Band gap
- silver gallium germanium sulfide: 2.8 eV
- lithium gallium telluride (LiGaTe2): 2.31 eV
- LuGa3: 0 eV
- PbGa2S4: 2.38 eV
- calcium gallium sulfide (CaGa2S4): 4.2 eV
- Ga0.51In0.49P: 1.9 eV
- Na2Ga2SiS6: 3.93 eV
- GaTe0.65Se0.35: 1.8 eV
- In0.821Ga0.179As: 0.54 eV
- GaPt: 0 eV